EuRhIn is a metal ($E_g$ = 0 eV).

The valence and conduction bands of CuTe₂I are separated by around 1.2 eV.